LaCrGe3 is metallic, so its band gap is 0 eV. La2Sn2O7 is known to have a band gap of around 4.5 eV. Another example is LaS0.813Se0.187F, with a band gap of approximately 2.53 eV. LaMg is a metal ($E_g$ = 0 eV). La has no band gap: it is a metal. LaRu2P2 has no band gap: it is a metal.